The gap is 3.72 eV for AlH3 and 4.39 eV for CuAlCl4.